Mn₂Al₃ is metallic, so its forbidden gap is 0 eV. What is the forbidden gap of Mn₅Si₃? It has none, as it is a metal. With a forbidden gap of approximately 3.47 eV, MnGa₂S₄ is a wide-gap material. For MnP₄ (C2/c), Eg = 0.28 eV. BiMn₂O₅ is a semiconductor with a forbidden gap of around 1.2 eV. MnGa₄ is metallic, so its forbidden gap is 0 eV. BiMnVO₅ is characterized by a forbidden gap of 1.8 eV. Mn₂O₃ (Eg = 0.45 eV) is a narrow-gap material. Mn₂P is a metallic conductor, and has no forbidden gap. La₂Mn₂Se₂O₃'s forbidden gap is 1.38 eV.